The valence and conduction bands of Sr2CaWO6 are separated by about 3.6 eV.

KSrCO3F has a forbidden gap of 6.36 eV.

The forbidden gap of SrC6 is 0 eV, as it is metallic.

SrTb2S4 is a semiconductor whose forbidden gap is approximately 2.88 eV.

SrMnGe2O6 has a 3.39 eV forbidden gap.

SrPd2Sb2 has a forbidden gap of 0 eV. It is a metal.